As measured, InH9C3 (R-3, 100 K) is found to have a unit cell of a = 22.195 Å, c = 6.428 Å, 11.72 Å³ per atom. As measured, PrPt2 (Fd-3m) is found to have a unit cell of a = 7.709 Å, 19.09 Å³ per atom. CrPbO4 (Pnma) was studied experimentally, and its unit cell equals a = 8.67 Å, b = 5.59 Å, c = 7.13 Å, 14.40 Å³ per atom. As measured, H20PbC24 (P-421c, 293 K) is found to have a unit cell of a = 12.111 Å, c = 6.543 Å, 10.66 Å³ per atom. CaTiO3 (Cmmm) was studied experimentally, and its unit cell equals a = 5.302 Å, b = 5.366 Å, c = 3.777 Å, 10.75 Å³ per atom. C7H7NO3 (P-1, 150 K) was studied experimentally, and its unit cell equals 9.92 Å³ per atom. As measured, H16PdC4N2Cl4O2 (P21/c, 100 K) is found to have a unit cell of 10.51 Å³ per atom. As measured, YBa2Cu3.95Li0.05O8 (Cmmm) is found to have a unit cell of b = 27.21 Å. MnNi3 (Pm-3m) was studied experimentally, and its unit cell equals a = 3.593 Å, 11.60 Å³ per atom. As measured, CdH6C2 (P21/c, 150 K) is found to have a unit cell of 11.16 Å³ per atom. As measured, BaCoS2 (Cmme, 295 K) is found to have a unit cell of a = 6.441 Å, b = 6.489 Å, c = 8.937 Å, 23.35 Å³ per atom. As measured, Mg2Ni (P6222) is found to have a unit cell of a = 5.198 Å, c = 13.21 Å, 17.17 Å³ per atom.